formula	unit cell (measured)
Fe1.945P0.0329O3 (R-3c)	a = 5.034 Å, c = 13.759 Å
TbP (Fm-3m)	a = 5.688 Å, 23.00 Å³ per atom
ZnCr2O4 (I41/amd, powder, 6.9 K)	a = 5.889 Å, c = 8.317 Å
FeTaO4 (P42/mnm)	c = 3.047 Å
FeNbO4 (P42/mnm)	c = 3.05 Å
NdO (Fm-3m, powder)	a = 4.994 Å
K2PtC2 (P-3m1, powder, 298 K)	c = 5.218 Å
MnH13C4N2F6 (P-1, 293 K)	8.27 Å³ per atom